What is the gap of ZnSnP2 (chalcopyrite)? It is 1.66 eV.

The gap in Pb0.8Sn0.2S amounts to approximately 1.22 eV.

ZnSnP14 has a 1.6 eV gap.

The gap in CsSnBr0.99Cl2.01 amounts to 2.42 eV.

The gap of Ti6Sn5 is 0 eV, as it is metallic.

With a gap of 1.95 eV, TlGaSnSe4 is a semiconductor.

The valence and conduction bands of CsSn0.66Ge0.34Br3 are separated by about 1.9 eV.

What is the gap of Rb2Sn4S9? It is 2.56 eV.

The conduction band of Cs2SnI3.18Br2.82 lies about 1.52 eV above its valence band.

Ga2Sn2S5 has a 2.14 eV gap.